The gap is 0 eV for dichromium nitride (Cr2N), 0 eV for Cr5B3, 2.39 eV for chromium niobate, 0 eV for CuCr2Se4, 2.3 eV for lead(II) chromate and 2.8 eV for chromium(III) oxide chloride.